The band gap is 2.44 eV for CsCuPSe3, 2.22 eV for Rb4Pb(PSe4)2, 2.6 eV for Na2GeSe3, 2.41 eV for CsZnYSe3, 1.2 eV for WSe2 and 3.57 eV for LiGaSe2.